CuZr₂
Band gap: 0 eV

ScCuCa0.01O2
Band gap: 3.91 eV

Rb1.54Cu0.77Ti7.23O16
Band gap: 2.35 eV

Sr₃Sc₂Cu₂Se₂O₅
Band gap: 2.9 eV